Cu0.88Ag0.1InTe2 possesses a bandgap of 0.96 eV.

The bandgap in FeAgO2 amounts to 1.82 eV.

Another example is Rb2AgPS4, with a bandgap of 2.6 eV.

What is the bandgap of CrAg(PS3)2? It is 1.32 eV.

What is the bandgap of silver antimony disulfide (AgSbS2)? It is 1.72 eV.

$E_g$(silver monochloride) = 3.2 eV.